Cu2ZnSn0.1Ge0.9S4 has a band gap of about 2.2 eV.

SnCl₂ is known to have a band gap of 3.9 eV.

The accepted value for the band gap of Sn2SbS1.8Se0.2I3 is around 1.6 eV.

Au₅Sn is metallic, so its band gap is 0 eV.

The accepted value for the band gap of Sm₄Se₃O₄ is 1.9 eV.

SmTe possesses a band gap of 0.63 eV.

Sm is metallic, so its band gap is 0 eV.

K₃Sm(AsS₄)₂'s band gap is approximately 2.2 eV.

SmZnAsO possesses a band gap of 1.9 eV.

Consider SmSF, which has a band gap of approximately 2.53 eV.